| Compound | Band-gap energy (eV) |
|---|---|
| Mo₂GaC | 0 |
| C₁₆H₂₂Br₆F₂N₂Sn | 2.58 |
| yttrium hypocarbide | 0 |
| C (diamond) | 5.47 |
| Ni(CN)₂ | 2.0 |
| Nb₂AsC | 0 |